| Compound | Band gap (eV) |
|---|---|
| LiMgP0.83V0.17O4 | 3.9 |
| Zn0.5Mg0.5Ga2O4 | 4.75 |